E_g(BeGeN2) = 4.9 eV.

PbGeS3 (E_g = 2.57 eV) is a semiconductor.